The band gap of KEuSiS₄ is about 1.72 eV.

What is the band gap of LaPdSi₃? It has none, as it is a metal.

It takes around 1.55 eV to lift an electron across the band gap of CdSiAs₂.

The conduction band of Sr₃MgSi₂O₈ lies 5.96 eV above its valence band.

Cu₂ZnSiSe₄ is known to have a band gap of approximately 2.2 eV.

V₅Si₃ has a band gap of 0 eV. It is a metal.

YbPd₂Si₂ is metallic, so its band gap is 0 eV.

The accepted value for the band gap of MgSiO₃ is about 8.8 eV.

Take the band gap of Si0.046Ge0.945Sn0.009 to be 0.7 eV.

Y₄AlSiNO₈ exhibits a band gap of around 4.56 eV.